Na3VS4 is characterized by a bandgap of 2.1 eV.

The accepted value for the bandgap of Al23O27N5 is around 6.2 eV.

CuSCN (E_g = 3.5 eV) is a wide-gap material.

HfNCl is a wide-gap material whose bandgap is about 3.5 eV.

The bandgap of LaHfO2N is 3.35 eV.

Zn2PN3 is known to have a bandgap of approximately 3.7 eV.

CaAlSiN3 has a 4.91 eV bandgap.

RbTaN2 has a bandgap of 2.5 eV.

The valence and conduction bands of Y3Si5N9O are separated by 4.0 eV.

Take the bandgap of Cu3N to be approximately 1.75 eV.